Table 6. Bandgap of some solids
Material	E_g (eV)
BaSi₂	1.3
Si₄P₄Ru	1.9